KGaGeSe₄ is known to have a band gap of around 2.32 eV.

Take the band gap of In0.82Ga0.18As to be approximately 0.54 eV.